The band gap is 0 eV for PbTaSe2, 0.48 eV for AgPbBiSe3, 1.89 eV for La4Se3O4, 2.31 eV for Cs2ZnGe3Se8, 0.95 eV for AgBiSeO, 0 eV for K(NiSe)2, 0 eV for La3Se4, 2.49 eV for Zn0.83Cd0.17Se, 2.15 eV for BaPd(SeO3)2 and 0.17 eV for GaV4Se8.